Values from experiment

Q: What thermal conductivity has been measured for C (P63/mmc, along c, 295 K)?
A: 5.4 W/(m K).

Task: give the experimental result for FeS2 (Pa-3, 300 K).
Answer: thermal conductivity 48 W/(m K)

Task: give the experimental result for Ga2O3 (Pna21, film, 320 nm, 295 K).
Answer: thermal conductivity 3.2 W/(m K)

Task: give the experimental result for ZrCoSb (F-43m, polycrystal, subtracted, 300 K).
Answer: thermal conductivity 20 W/(m K)

Q: What thermal conductivity has been measured for CsAg5Te3 (P42/mnm, 300 K)?
A: 0.18 W/(m K).

Q: What thermal conductivity has been measured for RbZn4As3 (P4/mmm, polycrystal, 313 K)?
A: 1.67 W/(m K).

Task: give the experimental result for Cs2Pb(ICl)2 (I4/mmm, in the basal plane, 300 K).
Answer: thermal conductivity 0.42 W/(m K)

Task: give the experimental result for TaCoSn (F-43m, subtracted, 300 K).
Answer: thermal conductivity 5.7 W/(m K)

Task: give the experimental result for Te (P3121, polycrystal, subtracted, 295 K).
Answer: thermal conductivity 1.65 W/(m K)

Task: give the experimental result for SiSbTe3 (R-3, polycrystal, subtracted, 310 K).
Answer: thermal conductivity 1 W/(m K)

Task: give the experimental result for SnS (Pnma, 300 K).
Answer: thermal conductivity 2.42 W/(m K)

Task: give the experimental result for Lu3Al5O12 (Ia-3d, 295 K).
Answer: thermal conductivity 8.3 W/(m K)

Task: give the experimental result for MgAg0.97Sb0.99 (I-4c2, subtracted, 295 K).
Answer: thermal conductivity 0.6 W/(m K)

Q: What thermal conductivity has been measured for MgTi(NiSb)2 (F-43m, subtracted, 300 K)?
A: 2.6 W/(m K).

Q: What thermal conductivity has been measured for GeBi2Te4 (R-3m, subtracted, 350 K)?
A: 0.29 W/(m K).

Task: give the experimental result for ZrCoSb (F-43m, polycrystal, 295 K).
Answer: thermal conductivity 19 W/(m K)

Task: give the experimental result for SrCaF4 (Fm-3m, 295 K).
Answer: thermal conductivity 3.38 W/(m K)

Q: What thermal conductivity has been measured for Cd0.93Zn0.07Te (F-43m, 295 K)?
A: 3.374 W/(m K).

Q: What thermal conductivity has been measured for CrSi2 (P6222, along c, subtracted, 300 K)?
A: 14.5 W/(m K).

Task: give the experimental result for CrSb2 (Pnnm, polycrystal, 300 K).
Answer: thermal conductivity 5 W/(m K)

Task: give the experimental result for CuIn0.6Al0.4Te2 (I-42d, subtracted, 300 K).
Answer: thermal conductivity 1.8 W/(m K)

Task: give the experimental result for Ga6Te10Pb (P3121, polycrystal, 298 K).
Answer: thermal conductivity 0.52 W/(m K)

Task: give the experimental result for CoCu2SnS3Se (I-42m, 97% dense, 298 K).
Answer: thermal conductivity 2.7 W/(m K)

Q: What thermal conductivity has been measured for CsPbBr3 (Pnma, nanostructure, 295 K)?
A: 0.42 W/(m K).